Sm2Mn3Sb4S12 possesses a band gap of around 1.5 eV.

Eu2MnGe2S6O is a semiconductor. Its band gap is about 2.34 eV.

MnHg is a metal (Eg = 0 eV).

Zn0.9Mn0.1Ga2Se4 possesses a band gap of 2.34 eV.

Holmium manganite (HoMnO3) is a semiconductor. Its band gap is approximately 1.35 eV.

Eg(MnCd4Te5) = 1.72 eV.

Mn3Ge is a metallic conductor, and has no band gap.

Eg(MnZnTe2) = 2.0 eV.

The band gap of lithium manganese oxide (LiMn2O4) is 1.2 eV.

Yttrium manganate exhibits a band gap of 1.28 eV.